Al0.2Ga0.8Sb
Band gap: 0.94 eV

Na2KSb
Band gap: 1.0 eV

Na2CuSbS3
Band gap: 1.8 eV

Rb4CuSb2Cl12
Band gap: 0.9 eV

Ca5In2Sb6
Band gap: 0.64 eV

SbSn
Band gap: 0 eV